RuSb₂Te has a 1.2 eV band gap. Sm₂Te₃ exhibits a band gap of approximately 0.7 eV. How wide is the band gap in Sr₂ZnTeO₆? It's approximately 4.14 eV. The conduction band of CdSe0.4Te0.6 lies approximately 1.4 eV above its valence band. How wide is the band gap in SiBiTe₃? It's 0.25 eV. Take the band gap of Cd0.9716Zn0.0284Te to be 1.53 eV. Pr₂TeO₆ is a wide-gap material whose band gap is around 3.7 eV. Pd1.25Te2 is a metallic conductor, and has no band gap. With a band gap of around 4.3 eV, Te₂P₂O₉ is a wide-gap material. YCuTe₂ is characterized by a band gap of 0.6 eV.